Some typical values of the bandgap are 1.97 eV for BaZrN2, 2.49 eV for BaHgGeSe4, 4.1 eV for BaAl2S4, 3.8 eV for BaZn(SeO3)2, 5.3 eV for Ba5(BO3)3F and 0.97 eV for Ba3SnSb2Se8.